It takes 1.7 eV to lift an electron across the band gap of Ga2.25As0.75Se2.25. The valence and conduction bands of ZnGaTe2 are separated by 1.2 eV. FeGa2.634Al0.366 (Eg = 0.4 eV) is a narrow-gap material. TlGaS2 has a band gap of about 2.45 eV.